Measured properties

| formula | ordered moment [μB], measured |
|---|---|
| CuBi2O4 (P4/ncc, by neutron diffraction, for Cu) | 0.85 |
| CaNi3P4O14 (P21/c, powder, monoclinic trimer chain, for Ni, 1.5 K) | 1.96 |
| Ba2YOsO6 (Fm-3m, powder, cubic ordered double perovskite, for Os, 3.5 K) | 1.65 |
| Mn3Fe2Si3 (P63/mcm, for Fe, 20 K) | 0.89 |